The band gap in RbSc(SeO₃)₂ amounts to around 4.9 eV.

What is the band gap of LuMo₆Se₈? It has none, as it is a metal.